Band gap
- Cs₂MnP₂Se₆: 2.19 eV
- KSrPS₄: 3.92 eV
- FeP₂: 0.37 eV
- Cu₃PSe₄: 1.35 eV
- PRuTi: 0 eV
- W₃P: 0 eV